ZrSSe
Band gap: 1.46 eV

Cu2MnGeS4
Band gap: 2.21 eV

TlBiS2
Band gap: 0.4 eV

SiSn2S4
Band gap: 2.0 eV

Sn3Se5S
Band gap: 1.41 eV

NbS2
Band gap: 0 eV